Some typical values of the band gap are 0 eV for Ru7B3, 5.96 eV for BN (hexagonal), 6.53 eV for NH4Zn2BO3Cl2, 3.3 eV for boron subphosphide (B6P), 0 eV for B2LuOs, 7.5 eV for yttrium aluminium borate (YAl3(BO3)4), 3.91 eV for KSr4B3O9, 0 eV for manganese monoboride (MnB), 4.0 eV for copper(II) metaborate and 4.0 eV for K3Ta3B2O12.